La3LuSe6 is known to have a bandgap of 1.26 eV. La3NbO7 is a wide-gap material with a bandgap of 3.9 eV. LaPd2Ge2 is metallic, so its bandgap is 0 eV. Take the bandgap of La3Sb4Au3 to be 0.15 eV.